| Compound | E_g (eV) |
|---|---|
| Tl2GeTe5 | 0.17 |
| Tl6SI4 | 2.04 |
| Tl2SnHgSe4 | 1.26 |
| TlSbS2 | 1.56 |